TiOBr possesses a band gap of 1.65 eV.

CsPbBr1.8Cl1.2 exhibits a band gap of 2.53 eV.